Tl2Au4S3 exhibits a band gap of about 1.63 eV.

UAuCu4 is metallic, so its band gap is 0 eV.

For AuSe, $E_g$ = 0.6 eV.

Another example is Ag3AuSe2, with a band gap of around 0.9 eV.

What is the band gap of EuAuIn? It has none, as it is a metal.

CsCdAuS2 is known to have a band gap of around 3.06 eV.

In2Au has no band gap: it is a metal.

CsAu is a semiconductor whose band gap is 2.5 eV.

The valence and conduction bands of AuTeI are separated by 0.9 eV.

$E_g$(Rb2Au2I6) = 1.11 eV.